Table 8. Gap of some solids
Material	Eg (eV)
CaPtIn2	0
Ga0.6In0.4As	0.9
AgInTe2	0.96
CuIn0.88Ga0.12Se2	1.02